| Crystal | $E_g$ (eV) |
|---|---|
| LiLu(MoO4)2 | 3.58 |
| Ti0.993V0.007O2 | 3.18 |
| gadolinium manganite (GdMnO3) | 1.2 |
| V2Zn3O8 | 2.96 |
| SrGe2O3S2 | 3.73 |
| chromium trioxide | 2.0 |
| lutetium orthosilicate | 6.6 |
| Sr3Fe2Cl2O5 | 2.2 |
| RbPb2Nb3O10 | 2.6 |
| BaLa2ZnO5 | 4.7 |